Some typical values of the bandgap are 0.6 eV for HfGeTe₄, 0 eV for hafnium indium carbide, 1.35 eV for Hf₂Se₃S, 0 eV for Hf₃Ge₂, 0 eV for HfV₂, 1.3 eV for NaHfCuSe₃, 1.7 eV for CsHfCuS₃, 1.88 eV for Ba4Hf1.056Zr2.944S12, 0 eV for GaHf₂ and 0 eV for HfMo₂.